Forbidden gap
- NaHfCuSe3: 1.3 eV
- Ba2As2Se5: 1.45 eV
- SnS0.83Se1.17: 1.53 eV
- Ag2BaGeSe4: 1.57 eV
- In1.6Ga0.4HgSe4: 1.69 eV
- GeSe: 1.16 eV